- PrMnO3 (Pnma, ceramic, orthorhombic perovskite, Pnma setting, 300 K): unit cell (measured) a = 5.79 Å, b = 7.59 Å, c = 5.45 Å
- CdBiClO2 (P21/m, powder, 293 K): unit cell (measured) a = 7.59 Å, b = 4.14 Å, c = 6.06 Å
- Ca2AsI (R-3m): unit cell (measured) a = 4.4 Å
- FeTe0.95Se0.05 (P4/nmm): unit cell (measured) a = 3.82 Å